- CaMoO4 (I41/a, at 600 nm, in the basal plane): refractive index (measured) 2
- Te (P3221, at 8000 nm, along c): refractive index (measured) 6.2
- SrO (Fm-3m, at 600 nm): refractive index (measured) 1.9
- CsBr (Pm-3m, at 2000 nm, 300 K): refractive index (measured) 1.7
- Al2O3 (R-3c, film, along c): refractive index (measured) 1.7
- SrF2 (Fm-3m, powder, at 589 nm): refractive index (measured) 1.4
- LiTaO3 (R3c, in the basal plane): refractive index (measured) 2.2
- Tl3AsS4 (Pnma, at 632.8 nm, least principal value): refractive index (measured) 2.8